Some typical values of the band gap are 4.28 eV for magnesium tantalate (MgTa2O6) and 2.35 eV for Rb6Ta4S25.